Band gap
- Sr3.00N0.97O0.050Bi1.060: 0.89 eV
- C16H24Cl4CuN2: 2.53 eV
- CuNbN2: 1.3 eV
- Zn2PN3: 3.7 eV
- lithium zinc nitride: 1.98 eV
- lithium magnesium nitride: 3.3 eV
- calcium magnesium nitride: 3.2 eV
- BC2N: 2.0 eV
- manganese germanium nitride: 2.5 eV
- Na2FeH4C5(N2O)3: 2.45 eV